For LaBe₁₃, the band gap is zero.

La₂TiZnO₆ is known to have a band gap of 3.9 eV.

La₃Tl is a metallic conductor, and has no band gap.

Consider La₂Se₃, which has a band gap of approximately 2.3 eV.

La₂NiGe₃ is a metal (E_g = 0 eV).

La₂O₃ is characterized by a band gap of 6.0 eV.

What is the band gap of LaRh₃B? It has none, as it is a metal.

LaFS0.11Se0.89 is characterized by a band gap of about 2.23 eV.

How wide is the band gap in LiLaMgWO₆? It's 3.7 eV.

What is the band gap of LaRhSi₃? It has none, as it is a metal.